## Cu (Fm-3m): Shear deformation potential dL1/de_yz of copper's empty L1 level (final state of the 4.15 eV transition from the Fermi level) at k parallel to [111], for a volume-conserving trigonal strain along [111] with e_xy = e_yz = e_zx and no diagonal components. Negative means the level falls under tension along [111]; uncertainty 12 eV. An interband level shift in a metal, not a band gap
Lab-measured results
value: -72 eV per unit shear strain